manganic oxide
Band gap: 0.45 eV

lanthanum(III) molybdate
Band gap: 3.6 eV

NdCoAsO
Band gap: 0 eV

Pb₃Nb₂O₈
Band gap: 2.72 eV

Sr0.93La0.07TiO3
Band gap: 3.15 eV

lithium metatantalate
Band gap: 4.7 eV